Measured properties

In the laboratory, Ti0.23V0.77C (Fm-3m, load 0.006 N) shows a nanoindentation hardness of 32 GPa. In the laboratory, MgScAlO4 (R-3m) shows a nanoindentation hardness of 12 GPa. According to lab measurements, Ti0.39Ta0.58V0.03C (Fm-3m, load 0.006 N) has a nanoindentation hardness of 32 GPa. According to lab measurements, B4C (R-3m, polycrystal, 99% dense, load 0.0095 N) has a nanoindentation hardness of 41 GPa. According to lab measurements, GaNbO4 (C2/m) has a nanoindentation hardness of 9.6 GPa. In the laboratory, NbC (Fm-3m, polycrystal) shows a nanoindentation hardness of 27 GPa. In the laboratory, ZrB2 (P6/mmm, polycrystal, 97% dense) shows a nanoindentation hardness of 29 GPa. In the laboratory, Pb0.986Cd0.014Te (Fm-3m, (001) face, load 0.001 N, 295 K) shows a nanoindentation hardness of 0.8 GPa. According to lab measurements, V2AlC (P63/mmc) has a nanoindentation hardness of 8.8 GPa. According to lab measurements, Ti0.71W0.29C (Fm-3m, load 0.006 N) has a nanoindentation hardness of 34 GPa. According to lab measurements, Ti0.52Mo0.48N0.68 (Fm-3m) has a nanoindentation hardness of 28 GPa. In the laboratory, Sc3AlN (Pm-3m, (111) face) shows a nanoindentation hardness of 14 GPa.